The band gap is 2.81 eV for Cs2Hg3S4, 2.0 eV for OsS2, 2.81 eV for Rb2Au2Cd2S4 and 1.36 eV for RuS1.95.